Some typical values of the bandgap are 2.2 eV for ZnGa2Se4, 0 eV for NdGa2, 2.55 eV for Ga4SnSe7 and 3.17 eV for CuAl0.75Ga0.25O2.